What is the forbidden gap of C22H18NPCuI? It is approximately 2.3 eV.

The forbidden gap of Sc3NiC4 is 0 eV, as it is metallic.